The accepted value for the band gap of Pb0.94Sn0.06Se0.94Te0.06 is 0.16 eV. Sb2PbO6 exhibits a band gap of about 3.54 eV. Li2PbGeS4's band gap is 2.41 eV. The conduction band of Pb5S2I6 lies 1.8 eV above its valence band.